| Crystal | Bandgap (eV) |
|---|---|
| CsTaWO₆ | 3.5 |
| Lu₂SiO₅ | 6.6 |